For Li₂MgSnSe₄, the band gap is approximately 2.62 eV.

The band gap of Li₂CdSnSe₄ (2.2 eV) is narrower than that of Cs2SnCl5.11Br0.89 (4.42 eV).

CsInSn₂Se₆ possesses a band gap of 1.78 eV.

YbCdSn has a band gap of 0 eV. It is a metal.

K₂CdSnS₄ is a semiconductor with a band gap of about 2.2 eV.

What is the band gap of SnS0.83Se1.17? It is about 1.53 eV.

The valence and conduction bands of Ag₂SnTe₃ are separated by 0.08 eV.

K₂Cu₂Sn₂Se₆ has a 1.04 eV band gap.

Copper manganese tin selenide is a semiconductor with a band gap of 0.88 eV.